The conduction band of Ag2ZrF2(SeO3)2 lies 3.12 eV above its valence band.

Another example is Ba2MnO2Ag1.86Se2, with a gap of 1.18 eV.

The accepted value for the gap of Ag0.65Bi0.45I2 is around 1.5 eV.

AgAlP2Se6 is a semiconductor with a gap of about 2.42 eV.